Laboratory data

## Mn(BiTe2)2 (R-3m, film, 5 layers, 8 K): Band gap at the Dirac point of a five-septuple-layer MnBi2Te4 film in its magnetically ordered state at 8 K, from the peak splitting of the zone-centre photoemission spectrum (uncertainty 15 meV; nearly closed at 13 K)
Measured results
value: 70 meV

## ZrSe2 (P-3m1): Energy of the valence-band top at the A point relative to the Fermi level (negative = below it) in ZrSe2 with 5% of the Zr replaced by Ti, against -980 meV undoped; not the band gap itself
Measured results
value: -805 meV

## InP (F-43m): Photon energy of the sub-gap internal d-d emission 4T2(F) to 4A2(F) of dilute Co2+ (d7) on the In site in InP; a crystal-field splitting, not a band gap
Measured results
value: 474 meV

## NbFeSb (F-43m, powder): Energy of an Fe-related native acceptor level in p-type NbFeSb above the chemical potential, which lies at the valence band edge (positive = into the gap; uncertainty 0.6 meV). The defect was not identified; the authors say it is perhaps the Fe interstitial
Measured results
value: 31 meV

## CdTe (F-43m, nanostructure): Fundamental band gap of wurtzite CdTe minus that of zinc blende CdTe at room temperature (positive: the wurtzite gap is wider)
Measured results
value: 52 meV

## GaN (P63mc, film): Depth of the Se donor level below the conduction band minimum in Se-doped GaN (positive means inside the gap), from the temperature dependence of near-band-edge photoluminescence over 15-300 K; uncertainty 4 meV
Measured results
value: 38 meV

## CuI (F-43m, film): Acceptor level of the Cu vacancy, as its height above the valence band maximum (positive = inside the gap), from the photoluminescence line assigned to Cu vacancies
Measured results
value: 84 meV

## WS2 (P63/mmc, film, 1 layer): Spin-orbit splitting between the two empty in-gap levels of a single neutral S vacancy in monolayer WS2 (upper level minus lower level; ±4 meV)
Measured results
value: 252 meV